Measured properties

Q: What zero-point shift of the gap has been measured for Si (Fd-3m, from extrapolating the gap's measured dependence on temperature)?
A: -64 meV.